| Crystal | Gap (eV) |
|---|---|
| LaS0.513Se0.487F | 2.35 |
| LaSi | 0 |